compound & method & elastic constant C55 [GPa] \\
\hline
Al2Si(O2F)2 (Pnma) & experiment & 130.3 \\
Al2SiO4.58F1.42H0.58 (Pnma) & experiment & 133.2 \\
ZnSb (Pbca, 300 K) & experiment & 46.3 \\
CsP(HO2)2 (P21/m) & experiment & 5.2 \\
Fe2SiO4 (Pnma) & experiment & 57.3 \\
Na0.968Ca0.032Al0.968Mg0.032Si2O6 (C2/c) & experiment & 69.3 \\